Barium zirconium sulfide is known to have a gap of around 1.81 eV. The gap in zirconium vanadate (ZrV₂O₇) amounts to approximately 2.05 eV. Zirconium dialuminide is metallic, so its gap is 0 eV. The valence and conduction bands of BaHf0.45Zr0.55S3 are separated by approximately 1.88 eV. Zirconium titanate is known to have a gap of 3.65 eV. Zr0.8Ti0.2S3 is a semiconductor. Its gap is 1.65 eV. What is the gap of Ga₃Zr? It has none, as it is a metal. BaZrN₂'s gap is 1.97 eV. Zr₅Sn₃ is metallic, so its gap is 0 eV. BaZr0.96Fe0.04O3's gap is 3.4 eV.